As0.7P0.3
Band gap: 0.28 eV

LaRh₂As₂
Band gap: 0 eV

Ga0.6In0.4As
Band gap: 0.9 eV

NbAs₂
Band gap: 0 eV